Gd2TiZnO6 is a wide-gap material whose bandgap is 3.8 eV.

CsZnDyTe3 has a 2.12 eV bandgap.

Consider Cd0.9432Zn0.0568Te, which has a bandgap of around 1.55 eV.

The conduction band of ZnSe0.5Te0.5 lies around 2.3 eV above its valence band.

Cs2ZnGe3S8 has a bandgap of approximately 3.32 eV.

It takes 4.0 eV to lift an electron across the bandgap of Zn3WN4.

Consider ZnIn2Se4, which has a bandgap of 1.82 eV.

Zn3V2TeO10 possesses a bandgap of about 2.96 eV.

HfZn2 is a metal, with no bandgap.

Zn3Ga2Te6 has a bandgap of 1.53 eV.